How wide is the gap in Na3PS4? It's 4.05 eV.

With a gap of 2.01 eV, Ag6PS5Cl is a semiconductor.

Rb4GeP4S12 is a semiconductor with a gap of 3.0 eV.

Mg3P2 has a gap of about 1.6 eV.

RbPAuSe3 has a 1.95 eV gap.

For Si4P4Ru, Eg = 1.9 eV.

Rb4Pb(PSe4)2 is known to have a gap of approximately 2.22 eV.

The gap in As0.41P0.59 amounts to 0.19 eV.

Co(SiP)3 exhibits a gap of 1.46 eV.

With a gap of 2.63 eV, AgHgPS4 is a semiconductor.